Eg(Sr2Ni0.4Zn0.6TeO6) = 3.86 eV. For Bi₂Ga₄O₉, the band gap is about 2.75 eV. Another example is SrPd₃O₄, with a band gap of around 0.22 eV. The band gap in lanthanum lutetium oxide amounts to 5.6 eV. It takes about 4.52 eV to lift an electron across the band gap of scandium(III) iodate. Gadolinium orthoaluminate (GdAlO₃) (Eg = 7.08 eV) is an insulator.